| Material | E_g (eV) |
|---|---|
| Ba2GdSbO6 | 4.46 |
| BaO | 4.0 |
| Rb2Ba(MoO4)2 | 4.4 |
| Ba2YGaTe5 | 1.08 |
| BaFe2As2 | 0 |
| BaYSi4N7 | 4.9 |
| BaHf0.057Zr0.943S3 | 1.87 |
| Ag2BaGeSe4 | 1.57 |
| Ba2GaSe4 | 1.63 |
| Li2BaSnS4 | 3.07 |